Pb₇Sb₈S₁₉ has a wider bandgap (1.4 eV) than Bi2Te1.584S1.416 (0.2 eV).

Take the bandgap of CsInSn₂S₆ to be 2.47 eV.

$E_g$(PbSnS₂) = 1.05 eV.

The bandgap is 3.34 eV in K₁₀Zn₄Ge₄S₁₇, against 1.8 eV in AgIn₅S₈.